Laboratory data

Experiment gives Mn2H2SO5 (Pnma, 293 K) a unit cell of a = 7.358 Å, b = 10.343 Å, c = 5.761 Å, 10.96 Å³ per atom.

Experiments find that HgCl (I4/mmm) has a unit cell of a = 4.478 Å, c = 10.91 Å, 27.35 Å³ per atom.

Experiments find that CdHg3C6S6N6Cl2 (R3c) has a unit cell of a = 11.207 Å, c = 59.92 Å, 22.63 Å³ per atom.

Experiment gives InHO2 (Pa-3, powder) a unit cell of a = 5.315 Å.

Experiment gives V0.98W0.02O2 (P42/mnm, nanostructure, 250 K) a unit cell of a = 4.562 Å, c = 2.864 Å.

Experiments find that RbPPbS4 (P212121, 153 K) has a unit cell of a = 6.399 Å, b = 6.69 Å, c = 17.297 Å, 26.44 Å³ per atom.

Experiment gives Cs2KMnC6N6 (P21/c, 10 K) a unit cell of 21.67 Å³ per atom.

Experiments find that La0.95Ce0.05Br2.25I0.75 (P63/m, 295 K) has a unit cell of a = 8.111 Å, c = 4.539 Å.

Experiment gives CaNiH3 (Pm-3m, powder) a unit cell of a = 3.552 Å.

Experiment gives Pb2CS2O6 (Pnma) a unit cell of a = 16.326 Å, b = 8.773 Å, c = 4.583 Å, 14.92 Å³ per atom.

Experiment gives Ba3Nb2O8 (R-3m) a unit cell of a = 6.048 Å, c = 21.289 Å, 17.29 Å³ per atom.

Experiments find that Hf3SnO8 (Pbcn) has a unit cell of a = 4.86 Å, b = 5.699 Å, c = 5.204 Å.

Experiments find that K3Mo2Cl9 (P63/m) has a unit cell of a = 7.099 Å, c = 16.623 Å, 25.91 Å³ per atom.

Experiment gives U3Sb4 (I-43d) a unit cell of a = 9.113 Å.

Experiment gives LiVSi2O6 (P21/c, 113 K) a unit cell of 10.24 Å³ per atom.

Experiments find that MgCr2O4 (I41/amd, powder, 5.7 K) has a unit cell of a = 5.894 Å, c = 8.315 Å.

Experiments find that CuSbF6 (R-3) has a unit cell of a = 5.304 Å, c = 14.53 Å.

Experiments find that TbN (Fm-3m) has a unit cell of a = 4.933 Å, 15.01 Å³ per atom.

Experiments find that CdH8C12Se2N4Cl2 (P-1, 100 K) has a unit cell of 12.65 Å³ per atom.

Experiment gives NdMnO3 (Pnma, 323 K) a unit cell of a = 5.675 Å, b = 7.602 Å, c = 5.411 Å, 11.67 Å³ per atom.

Experiments find that Nd3NbO7 (Cmcm) has a unit cell of a = 10.905 Å, b = 7.517 Å, c = 7.624 Å, 14.20 Å³ per atom.

Experiment gives MnSeO3 (P21/c, 293 K) a unit cell of 14.76 Å³ per atom.

Experiments find that CsTmSeCl2O3 (P21/c) has a unit cell of 24.56 Å³ per atom.

Experiment gives Na3Zr2Si2PO12 (C2/c, powder, monoclinic NASICON, C2/c setting, 298 K) a unit cell of a = 15.734 Å, b = 9.1 Å, c = 9.199 Å.